Band-gap energy
- Sm4Se3O4: 1.9 eV
- ThSeO: 1.65 eV
- YSeBO2: 3.45 eV
- Pb3Nb2O8: 2.72 eV